The band gap is 1.6 eV for LaRhO3, 0 eV for Nb3Rh, 0 eV for GdRh3C, 0 eV for LaRh2, 0 eV for RhBi2, 0 eV for RhP, 0 eV for Hf2Rh, 0 eV for Rh, 0 eV for La2Rh3Ge5 and 0 eV for Ce7Rh3.